{"formula": "CaPb3 (Pm-3m, powder): Slope of the cubic lattice constant of Ca(Pb,Sn)3 against the Sn atomic fraction counted over all atoms (0 in CaPb3, 0.75 in CaSn3), from a linear fit on the Pb-rich side, Sn atomic fraction 0 to 0.24 (up to 32% of Pb replaced), with intercept 4.8976 Å. Negative means Sn shrinks the cell", "source": "lab-measured", "value [Å per unit Sn atomic fraction of all atoms]": -0.1583}